composition, source, value [A]
"LiNbO3 (R3c): Hexagonal lattice constant c of LiNbO3 grown from a congruent melt with 0.0079 wt% B in the charge (only 3.2-3.6e-4 wt% B enters the crystal); smaller than the 13.8631 A of undoped congruent LiNbO3, which the authors ascribe to a higher Li/Nb ratio, not to B on Li sites", lab-measured, 13.856